Tl2In2SeS3 is a semiconductor. Its band gap is about 2.19 eV.

Tl3VS4 is characterized by a band gap of about 1.8 eV.

CdSc2S4 is a semiconductor with a band gap of 2.3 eV.

What is the band gap of EuS? It is around 1.65 eV.

MnPS3 possesses a band gap of approximately 3.0 eV.

CuS2 is a metal, with no band gap.